The band-gap energy is 0.25 eV for Pb0.97Ge0.03Se, 2.41 eV for Li2PbGeS4, 2.41 eV for Cu0.59Ga0.575Ge0.42S2 and 0 eV for Hf5Ge3.